Table 8. Band-gap energy of some solids
Material	Eg (eV)
KMnCuTe2	0.95
TmTe	0.3
LaTe3	0
Tl2GeTe5	0.17